Reported measurements

Ca2MgSi2O7 (P-421m) | experimental | formation enthalpy -3866 kJ/mol
BaH2 (Pnma, at 298 K, by solution calorimetry) | experimental | formation enthalpy -179 kJ/mol